Ytterbium(III) oxide has a 4.9 eV band gap.

Ytterbium vanadate (YbVO₄) exhibits a band gap of about 3.79 eV.

Copper(II) selenite exhibits a band gap of 3.9 eV.

Eg(magnesium metasilicate) = 8.8 eV.

Eg(TaAgSe₂O₇) = 3.55 eV.

Tricalcium tungstate is known to have a band gap of 3.6 eV.